praseodymium chromite
Band gap: 3.2 eV

PrNi₂B₂C
Band gap: 0 eV

dipraseodymium trioxide
Band gap: 3.8 eV

PrZnAsO
Band gap: 1.9 eV

PrCu₂Si₂
Band gap: 0 eV

PrSF
Band gap: 2.6 eV